[lab-measured] Au (Fm-3m): Static (non-thermal) mean-square spread of the nearest-neighbour Au-Au bond length in random fcc Au with 20 at.% Cu; zero would mean no local distortion, as in pure Au: value = 0.0026 A^2